For Mg0.457Mn0.543SiN2, the gap is about 3.6 eV. MnFeCoGe is a metal, with no gap. For Mn2B, the gap is zero. How wide is the gap in MnSb2S4? It's 1.0 eV. What is the gap of MnGa4? It has none, as it is a metal. It takes 1.68 eV to lift an electron across the gap of Y2NiMnO6.